Experimental results

Ni (Fm-3m): Change in the total ferromagnetic moment of fcc Ni for each Al atom that replaces a Ni atom, in dilute alloys (slope of the mean moment per atom against Al fraction; negative means the moment falls) | measured | value -2.8 muB per Al atom